Sodium tetrathiovanadate (Na3VS4) is a semiconductor whose band gap is approximately 2.1 eV.

Cu0.68Ga0.64Ge0.35S2 is a semiconductor with a band gap of 2.3 eV.

The accepted value for the band gap of AgInS2 (chalcopyrite) is around 1.9 eV.

The conduction band of SrZnGeS4 lies 3.63 eV above its valence band.